GdCr3(BO3)4 (R32, powder, alpha, rhombohedral huntite-type, hexagonal setting, 300 K) | lab-measured | unit cell a = 9.47 Å, c = 7.498 Å
ZnSnSb2 (I-42d, powder, 295 K) | lab-measured | unit cell a = 6.284 Å, c = 12.556 Å
ZrPRu (Pnma) | lab-measured | unit cell a = 6.417 Å, b = 3.862 Å, c = 7.322 Å
BH5C6O2F2 (P21/c, 293 K) | lab-measured | unit cell 10.56 Å³ per atom
UAl3 (Pm-3m, AuCu3-type cubic) | lab-measured | unit cell a = 4.264 Å
GdAgSn (P63mc, polycrystal, 295 K) | lab-measured | unit cell a = 4.712 Å, c = 7.433 Å
NaBH6C6N2O4F2 (Pnma, 110 K) | lab-measured | unit cell a = 11.693 Å, b = 14.125 Å, c = 6.513 Å, 12.22 Å³ per atom
CaHfO3 (Pnma, powder) | lab-measured | unit cell a = 5.733 Å, b = 7.98 Å, c = 5.57 Å
NaCu2O2 (Pnma, orthorhombic, 300 K) | lab-measured | unit cell a = 6.209 Å, b = 2.934 Å, c = 13.065 Å
CuHgSCl (Pbam) | lab-measured | unit cell a = 9.84 Å, b = 17.751 Å, c = 4.096 Å, 22.36 Å³ per atom
RbAuI4O12 (C2, 293 K) | lab-measured | unit cell 16.34 Å³ per atom
C4H8N2OS (P21/c, 298 K) | lab-measured | unit cell a = 5.079 Å, b = 14.342 Å